| Compound | $E_g$ (eV) |
|---|---|
| NbN0.8 | 0 |
| SrSi6N8 | 3.6 |
| Cu3N | 1.75 |
| CeN | 0 |
| Zr2.86N3.52O0.48 | 1.75 |
| NH4Be2BO3F2 | 8.12 |
| Ca3N2 | 1.55 |
| Zn0.9Ge0.9Ga0.2N2 | 3.05 |
| TaON (P21/c) | 2.4 |
| Zn0.51Ga0.49N0.49O0.51 | 2.65 |